CsPbBr1.2Cl1.8
Band gap: 2.65 eV

SrCl2
Band gap: 7.5 eV

HgCl2
Band gap: 4.4 eV

Cs2UCl6
Band gap: 3.17 eV